Band gap
- Sr2SnSe3F2: 2.24 eV
- magnesium difluoride (MgF2): 12.2 eV
- cesium fluoride: 9.9 eV
- RbBe2BO3F2: 8.18 eV
- NdSF: 2.6 eV
- C20H6F12N2S2: 2.91 eV
- LaS0.813Se0.187F: 2.53 eV
- gallium trifluoride (GaF3): 9.8 eV
- lanthanum(III) fluoride (LaF3): 9.7 eV
- BaFMgBi: 0.9 eV